Going from AgGa0.5In0.5Se2 to Ag2In2SiSe6, the gap rises from 1.4 eV to 1.68 eV.

InS possesses a gap of approximately 1.9 eV.

What is the gap of CeInCu2? It has none, as it is a metal.